The valence and conduction bands of RbSn₂Br₅ are separated by around 3.08 eV. What is the band gap of USn₃? It has none, as it is a metal. RhSn₂ has a band gap of 0 eV. It is a metal. Pd₂SnTm has no band gap: it is a metal. Li₂NiSn₃S₈ possesses a band gap of 1.35 eV. Tl₂Sn(AsS₃)₂ is a semiconductor whose band gap is 1.68 eV. ZrNiSn is a narrow-gap material. Its band gap is 0.46 eV. La₂SnSe₅ is known to have a band gap of 1.65 eV. With a band gap of approximately 2.56 eV, Rb₂Sn₄S₉ is a semiconductor. What is the band gap of Cu₃Sn? It has none, as it is a metal.